C22H18NPCuI has a band gap of approximately 2.3 eV. The band gap of In(PO3)3 is approximately 5.6 eV.